Lutetium iodide (LuI3) is a wide-gap material. Its gap is approximately 4.2 eV. What is the gap of mercury(II) bromide iodide? It is around 2.7 eV. Pb3.0SBr2.6I1.5 is known to have a gap of approximately 2.33 eV. Cu2I2Se6 is known to have a gap of about 1.95 eV. Eg(Tl4PbI6) = 2.35 eV. With a gap of 2.25 eV, Hg3S2I2 is a semiconductor. For TeI (α), the gap is about 1.32 eV. Sn2SbS2I3 is known to have a gap of 1.5 eV. Cs2Au2I6 is a semiconductor with a gap of 1.31 eV. TlSn2I5 is a semiconductor with a gap of around 2.14 eV.